| Material | Bandgap (eV) |
|---|---|
| Ce2TeO2 | 2.1 |
| Cd0.2595Hg0.7405Te | 0.16 |
| BiPdTe | 0 |
| CdGa4Sb4Te | 0.8 |
| Bi2Te1.6S1.4 | 0.2 |
| CsInTe2 | 2.16 |